The gap is 3.04 eV for NaBi3O4Cl2, 5.6 eV for cesium hafnium chloride (Cs2HfCl6), 2.65 eV for ZnHg3S2Cl4 and 6.53 eV for NH4Zn2BO3Cl2.